Values from experiment

- CdS (P63mc, powder): Slope of lattice constant a with CdS content in wurtzite (Cd,Zn)S, linear over the whole range; positive means a grows with Cd, so a shrinks by this much for each 1% of Cd replaced by Zn: value (lab-measured) 0.003124 A per mol% CdS